The valence and conduction bands of Cs2InP2S7 are separated by around 3.24 eV. The accepted value for the band gap of LaMg6Ga6S16 is approximately 3.0 eV. NaInS0.5Se1.5 is known to have a band gap of approximately 2.48 eV. CuBiS2 possesses a band gap of about 1.65 eV.